The conduction band of MgBi2O6 lies 1.8 eV above its valence band.

The valence and conduction bands of NdFeO3 are separated by approximately 2.06 eV.

Be0.6Zn0.4O is an insulator whose band gap is 5.01 eV.

The accepted value for the band gap of ZnCd3O4 is 2.8 eV.

How wide is the band gap in BaZr0.84Fe0.16O3? It's 3.0 eV.

PbSbO2I is known to have a band gap of 2.48 eV.